The accepted value for the bandgap of AgI (wurtzite) is 3.0 eV. The bandgap of Cs2NaScI6 is 3.1 eV.